| Crystal | Band-gap energy (eV) |
|---|---|
| LiMgP0.83V0.17O4 | 3.9 |
| LuVO4 | 3.8 |
| V6C5 | 0 |
| RhV3 | 0 |